Take the gap of K₃GeS₃(OH)(H₂O) to be around 3.7 eV.

The valence and conduction bands of K0.8Ti1.73Li0.27O4 are separated by 3.79 eV.

Mg₃(VO₄)₂ is a wide-gap material whose gap is 3.85 eV.

The accepted value for the gap of dicalcium stannate (Ca₂SnO₄) is 5.05 eV.

Take the gap of dicalcium cuprate (Ca₂CuO₃) to be approximately 1.7 eV.

The valence and conduction bands of potassium hexatitanate (K₂Ti₆O₁₃) are separated by about 3.5 eV.